Laboratory data

Measurements on InP (F-43m, zincblende) yield a band gap of 1.42 eV.